Values from experiment

Measurements on Sm4CdPt (F-43m, powder) yield a unit cell of a = 13.887 Å. Measurements on CeCuGe (P63/mmc) yield a unit cell of a = 4.311 Å, c = 7.933 Å, 21.28 Å³ per atom. By experiment, one obtains for Si0.981Al0.019O2 (P42/mnm, 297 K) a unit cell of a = 4.184 Å, c = 2.668 Å. Measurements on TbTaO4 (P2/c, powder, 300 K) yield a unit cell of a = 5.141 Å. By experiment, one obtains for ZnGa1.48Al0.52O4 (Fd-3m, 295 K) a unit cell of a = 8.274 Å. By experiment, one obtains for BiI3 (P-3) a unit cell of a = 7.498 Å, c = 20.676 Å, 41.94 Å³ per atom. Measurements on Zn10SnB8Rh18 (P4/mbm) yield a unit cell of a = 17.74 Å, c = 2.868 Å, 12.20 Å³ per atom. By experiment, one obtains for ZrSe2 (P-3m1) a unit cell of a = 3.766 Å, c = 6.15 Å.